The band gap of C5H6IN3O2 is 2.53 eV. Rb1.54Cu0.77Ti7.23O16 (Eg = 2.35 eV) is a semiconductor. InBO3 exhibits a band gap of around 5.3 eV. What is the band gap of MgCu2O3? It is 1.0 eV.